zinc hydroxide fluoride
Forbidden gap: 3.6 eV

CeClO
Forbidden gap: 3.05 eV

yttrium orthovanadate (YVO₄)
Forbidden gap: 3.7 eV

NiOOH
Forbidden gap: 1.75 eV

Ca₅(PO₄)₂(SiO₄)
Forbidden gap: 5.16 eV

distrontium iridium tetroxide (Sr₂IrO₄)
Forbidden gap: 0.62 eV

lanthanum(III) phosphate (LaPO₄)
Forbidden gap: 8.7 eV

lithium manganese oxide (LiMn₂O₄)
Forbidden gap: 1.2 eV

Dy₂O₂Bi
Forbidden gap: 0 eV

ceric oxide (CeO₂)
Forbidden gap: 3.2 eV